- RbSnAsS5 (P21/c, powder, diffuse reflectance): band gap (experimental) 2.1 eV
- EuAgSeF (P4/nmm, powder, diffuse reflectance spectroscopy): band gap (experimental) 2.1 eV
- CaPd3O4 (Pm-3n, ceramic, cubic NaPt3O4-type, transport measurements): band gap (experimental) 0.2 eV
- NbAgSe2O7 (Cmcm, powder, diffuse reflectance, 295 K): band gap (experimental) 3.1 eV